| Crystal | $E_g$ (eV) |
|---|---|
| UNi2Si2 | 0 |
| gadolinium disilicide (GdSi2) | 0 |
| Ce3Cl(SiS4)2 | 2.77 |
| Mg2Ge0.8Si0.2 | 0.71 |